Measured properties

FeCo2Si (Fm-3m, polycrystal, 5 K): Saturation moment per formula unit at 5 K of bulk Co2FeSi with Fe and Si ordered in the L21 pattern, with less than 10% B2-type Fe-Si mixing by Rietveld refinement (uncertainty 0.05 muB) by measurement -> value 5.97 muB per formula unit
SrFeO3 (Pm-3m, powder, 295 K): Saturation magnetisation per formula unit at room temperature (not the low-temperature limit) of cubic SrFe0.5Ni0.5O3, where replacing 50% of the Fe by Ni turns the helical antiferromagnet SrFeO3 into a ferromagnet ordering above room temperature by measurement -> value 0.98 muB per formula unit
Ba2FeMoO6 (Fm-3m, polycrystal, 8 K): Saturation moment per formula unit at 8 K, which stays the same within 1% under hydrostatic pressure from ambient to 0.8 GPa by measurement -> value 3.7 muB per formula unit
Fe3Ge (Fm-3m, polycrystal, 5 K): Spontaneous magnetic moment per Fe3Ge formula unit (three Fe atoms) of cubic D03 Fe3Ge at 5 K, where the measured order is ferromagnetic (Fe spins parallel) by measurement -> value 5.29 muB per formula unit
UCoGa (P-62m, 1.8 K): Spontaneous ferromagnetic moment along c at 1.8 K under 0.73 GPa of hydrostatic pressure (compression, not biaxial strain), down from 0.56 muB per formula unit at ambient pressure by measurement -> value 0.53 muB per formula unit